Bi₃Re₃O₁₁ is a metallic conductor, and has no band gap.

Al₆Re is metallic, so its band gap is 0 eV.

NbReSi is a metal, with no band gap.

The band gap of NbRe is 0 eV, as it is metallic.

Take the band gap of rhenium disilicide to be 0.13 eV.

Re₃Si₅Y₂ is a metal, with no band gap.

Rhenium (Re) has a band gap of 0 eV. It is a metal.

V₃Re₇ is a metal (E_g = 0 eV).

Cd₂Re₂O₇ has a band gap of 0 eV. It is a metal.

Another example is rubidium lanthanum tantalate, with a band gap of 3.88 eV.